As measured, Sr5Ta4O15 (P-3m1, powder) is found to have a band gap of 4.75 eV.
Bi2IBrO2 (P4/nmm, diffuse reflectance) was studied experimentally, and its band gap equals 1.93 eV.
MoO3 (Pnma, film, optical absorption edge) was studied experimentally, and its band gap equals 3.07 eV.
As measured, Eu2MnGe2S6O (P-421m, powder, diffuse reflectance) is found to have a band gap of 2.34 eV.